Experiment gives MoB2 (R-3m, load 0.009 N) a nanoindentation hardness of 26 GPa.

Experiment gives Mg21Zn25 (R-3c, polycrystal) a nanoindentation hardness of 5 GPa.

Experiment gives LiNbO3 (R3c, load 0.025 N) a nanoindentation hardness of 13.25 GPa.

Experiments find that Ti5Si4 (P41212, polycrystal, load 0.05 N) has a nanoindentation hardness of 18 GPa.